Consider Sr2TaInO6, which has a band gap of about 3.84 eV. The accepted value for the band gap of burnt lime is 7.0 eV. BT4 (Eg = 3.7 eV) is a wide-gap material. It takes 3.64 eV to lift an electron across the band gap of CsNdNb2O7. NpIr2 is a metal (Eg = 0 eV). Consider Ca2NiOsO6, which has a band gap of approximately 0.33 eV.